| Crystal | Band-gap energy (eV) |
|---|---|
| BaFe₂(PO₄)₂ | 1.5 |
| PrFeO₃ | 1.99 |
| FeAsSe | 0.6 |
| Fe₂Ge₂Yb | 0 |